As measured, PbC5O5N2H4 (P21/c, 273 K) is found to have a unit cell of 10.29 Å³ per atom.

As measured, Pr2PdGe6 (Cmce) is found to have a unit cell of a = 8.313 Å, b = 8.154 Å, c = 21.996 Å.

As measured, Bi2Ge0.6Si0.4O5 (Cmc21) is found to have a unit cell of a = 15.508 Å, b = 5.488 Å, c = 5.376 Å.

As measured, C8H8Cu3Na2O16 (P-1, 293 K) is found to have a unit cell of 11.77 Å³ per atom.

As measured, Ho5Ni2In4 (Pbam, powder, 300 K) is found to have a unit cell of c = 3.574 Å.

As measured, BeO (P42/mnm) is found to have a unit cell of a = 4.75 Å, c = 2.47 Å, 6.97 Å³ per atom.

BeB6H14 (P21/c) was studied experimentally, and its unit cell equals 8.99 Å³ per atom.

As measured, Ni (Fm-3m, polycrystal) is found to have a unit cell of a = 3.526 Å.

As measured, B6H7O6 (P21/c, 293 K) is found to have a unit cell of 7.51 Å³ per atom.

As measured, HgH12C2I4N6 (P-1, 298 K) is found to have a unit cell of 16.18 Å³ per atom.

H9C5S2N (P21/c, 293 K) was studied experimentally, and its unit cell equals 10.68 Å³ per atom.

As measured, MgCl2 (R-3m, powder, 295 K) is found to have a unit cell of a = 3.635 Å, c = 17.608 Å.

As measured, C7H9FN2O2 (P-1, 296 K) is found to have a unit cell of 9.72 Å³ per atom.

As measured, AgFe2Mo3O12 (P-1, triclinic, alpha-NaFe2(MoO4)3 type, 300 K) is found to have a unit cell of a = 6.932 Å, b = 6.927 Å, c = 10.973 Å.

NbBi2O6 (Pca21, 295 K) was studied experimentally, and its unit cell equals a = 5.427 Å, b = 16.658 Å, c = 5.428 Å, 13.63 Å³ per atom.

As measured, FeH24C4S2N2O14 (P21/c, 273 K) is found to have a unit cell of 8.67 Å³ per atom.